GeS0.15Se0.85 is a semiconductor. Its band gap is 1.21 eV.

$E_g$(Cu2OSeO3) = 2.5 eV.